ZrBe13 has a forbidden gap of 0 eV. It is a metal.

Zirconium pentatelluride has a 0.07 eV forbidden gap.

The accepted value for the forbidden gap of LaZrO2N is about 2.8 eV.

The forbidden gap of zirconium monosulfide is 0 eV, as it is metallic.

For dizirconium silicide, the forbidden gap is zero.

GeZr3 is a metal, with no forbidden gap.